{"formula": "WC (P-6m2, powder)", "source": "measured", "bulk modulus [GPa]": 411.8}
{"formula": "La3S4 (I-43d)", "source": "measured", "bulk modulus [GPa]": 71.3}
{"formula": "Ta2AlC (P63/mmc, by compression in a diamond-anvil cell)", "source": "measured", "bulk modulus [GPa]": 251}
{"formula": "NaAgGa6Te10 (R32, 95% dense, 295 K)", "source": "measured", "bulk modulus [GPa]": 21.8}
{"formula": "CeNi (Cmcm, powder, 298 K)", "source": "measured", "bulk modulus [GPa]": 22}
{"formula": "BeO (P63mc)", "source": "measured", "bulk modulus [GPa]": 212}
{"formula": "NaF (Fm-3m)", "source": "measured", "bulk modulus [GPa]": 48.5}
{"formula": "Ge2Sb2Te5 (Fm-3m)", "source": "measured", "bulk modulus [GPa]": 41}
{"formula": "Mo0.523Ti0.467C0.010 (Im-3m, 295 K)", "source": "measured", "bulk modulus [GPa]": 172}
{"formula": "GdAl2 (Fd-3m)", "source": "measured", "bulk modulus [GPa]": 75.3}
{"formula": "Cr2AlC (P63/mmc, polycrystal)", "source": "measured", "bulk modulus [GPa]": 138}
{"formula": "VO2 (P21/c, monoclinic M1, 300 K)", "source": "measured", "bulk modulus [GPa]": 194}
{"formula": "OsN2 (Pnnm)", "source": "measured", "bulk modulus [GPa]": 358}
{"formula": "ErVO4 (I41/amd)", "source": "measured", "bulk modulus [GPa]": 134}
{"formula": "Al2Si0.935O4.408F1.592H0.408 (Pnma)", "source": "measured", "bulk modulus [GPa]": 155}
{"formula": "GdB4 (P4/mbm, powder, 295 K)", "source": "measured", "bulk modulus [GPa]": 177.2}
{"formula": "Mn3Ge (P63/mmc, hexagonal)", "source": "measured", "bulk modulus [GPa]": 66}
{"formula": "Au (Fm-3m, 300 K)", "source": "measured", "bulk modulus [GPa]": 172.5}
{"formula": "LaNi5 (P6/mmm)", "source": "measured", "bulk modulus [GPa]": 137.4}
{"formula": "ScBO3 (R-3c, powder)", "source": "measured", "bulk modulus [GPa]": 166}
{"formula": "Ar (Fm-3m)", "source": "measured", "bulk modulus [GPa]": 2.65}
{"formula": "CdAl2Se4 (I-4, at room temperature, by high-pressure x-ray diffraction)", "source": "measured", "bulk modulus [GPa]": 52.1}
{"formula": "SiC (F-43m, powder, zinc-blende (B3, 3C), 300 K)", "source": "measured", "bulk modulus [GPa]": 228}
{"formula": "C6Cl6 (P21/c)", "source": "measured", "bulk modulus [GPa]": 8.4}
{"formula": "Cd (P63/mmc, powder)", "source": "measured", "bulk modulus [GPa]": 42}
{"formula": "GaF3 (R-3c, powder)", "source": "measured", "bulk modulus [GPa]": 28}
{"formula": "MgSiO3 (Pbca)", "source": "measured", "bulk modulus [GPa]": 102.8}
{"formula": "USiO4 (I41/amd, at room temperature, by x-ray diffraction under pressure, on a powder)", "source": "measured", "bulk modulus [GPa]": 186}
{"formula": "MoB (I41/amd, powder)", "source": "measured", "bulk modulus [GPa]": 311}
{"formula": "ZnP2 (P21/c)", "source": "measured", "bulk modulus [GPa]": 64.5}
{"formula": "Hf (P63/mmc)", "source": "measured", "bulk modulus [GPa]": 109}
{"formula": "TaSi2 (P6222)", "source": "measured", "bulk modulus [GPa]": 192.5}